Reported measurements

- GaHO2 (Pnma, 303 K): unit cell (lab-measured) a = 9.782 Å, b = 2.971 Å, c = 4.519 Å, 8.21 Å³ per atom
- Pb0.985In0.015Te (Fm-3m, nanostructure): unit cell (lab-measured) a = 6.418 Å